Experiments find that MnB (Pnma, powder) has a saturation moment per atom of 0.9182 μB.
Experiments find that MnPRh (P-62m, 4.2 K) has a saturation moment per atom of 1 μB.
Experiment gives UIr (P21/c, 2 K) a saturation moment per atom of 0.25 μB.
Experiments find that CeCoGe3 (I4mm, along c) has a saturation moment per atom of 0.086 μB.
Experiments find that HoCuSi (P63/mmc) has a saturation moment per atom of 3.157 μB.
Experiments find that Fe2MnSi0.75Al0.25 (Fm-3m, 50 K) has a saturation moment per atom of 0.6079 μB.
Experiment gives Fe0.25Co0.25Ni0.25Pd0.25 (Fm-3m, 50 K) a saturation moment per atom of 1.458 μB.
Experiments find that NaYbS2 (R-3m, in the basal plane) has a saturation moment per atom of 0.4 μB.
Experiments find that CeCuSi (P63/mmc, powder, 4.2 K) has a saturation moment per atom of 0.4 μB.
Experiments find that Y2NiMnO6 (P21/c, polycrystal, 5 K) has a saturation moment per atom of 0.485 μB.
Experiment gives V2CoO4 (Fd-3m, film, 41.6 nm, 30 K) a saturation moment per atom of 0.2143 μB.
Experiments find that GdF3 (Pnma, powder, 2 K) has a saturation moment per atom of 1.75 μB.
Experiments find that UCoGe (Pnma, orthorhombic TiNiSi type, 0 K) has a saturation moment per atom of 0.016 μB.
Experiment gives Fe3GeTe2 (P63/mmc, 2 K) a saturation moment per atom of 0.7391 μB.
Experiments find that CoFeMnAl (F-43m, 5 K) has a saturation moment per atom of 0.785 μB.
Experiments find that NdFe2Ge2 (I4/mmm, along c, 2 K) has a saturation moment per atom of 0.64 μB.